Reported measurements

Si(NiO2)2 (Pnma, 293 K) | measured | elastic constant C55 78 GPa
Mg0.8Li0.1Sc0.1SiO3 (Pbcn, 295 K) | measured | elastic constant C55 44 GPa
Al0.995Fe0.005HO2 (Pnma) | measured | elastic constant C55 116 GPa